Values from experiment

As measured, Tm (P63/mmc) is found to have an elastic constant C44 of 28.2 GPa. As measured, Dy2Ti2O7 (Fd-3m) is found to have an elastic constant C44 of 97.38 GPa. As measured, Al (Fm-3m, at room temperature, on a single crystal) is found to have an elastic constant C44 of 28.3 GPa. As measured, Cu (Fm-3m, 300 K) is found to have an elastic constant C44 of 75.6 GPa. As measured, Fe0.41Ni0.59 (Fm-3m) is found to have an elastic constant C44 of 112 GPa. As measured, Mn3.019Sn0.981 (P63/mmc, 300 K) is found to have an elastic constant C44 of 52 GPa. As measured, ZnO (P63mc, 300 K) is found to have an elastic constant C44 of 42.47 GPa. LiF (Fm-3m, 300 K) was studied experimentally, and its elastic constant C44 equals 62.8 GPa.